Cu9Al4 is a metallic conductor, and has no band gap.

It takes around 1.38 eV to lift an electron across the band gap of CCdTS.

Copper monochloride is a wide-gap material whose band gap is about 3.4 eV.

With a band gap of 3.35 eV, Cs2KBiCl6 is a wide-gap material.

Cs3Bi2I6Cl3 (Eg = 2.07 eV) is a semiconductor.

How wide is the band gap in tricesium antimonide (Cs3Sb)? It's approximately 1.6 eV.